C24H26N2O2S2 has a band gap of around 2.74 eV. Cesium titanium(IV) bromide (Cs2TiBr6)'s band gap is 1.8 eV. Bi2BrIO2 is a semiconductor with a band gap of approximately 1.86 eV. How wide is the band gap in CuTe2Br? It's about 1.2 eV.